Bandgap
- Rb₂PtI₆: 1.33 eV
- Pt₃Th₇: 0 eV
- CeInPt₄: 0 eV
- LaInPt: 0 eV